YCr6Ge6 is metallic, so its band gap is 0 eV.

The band gap of SrIr4In2Ge4 is around 0.25 eV.

Y5Ge3 has a band gap of 0 eV. It is a metal.

The accepted value for the band gap of GeSnS3 is 2.23 eV.

Li2ZnGeSe4 is a semiconductor. Its band gap is about 2.5 eV.

Ca3Al2Ge3O12 has a band gap of 6.0 eV.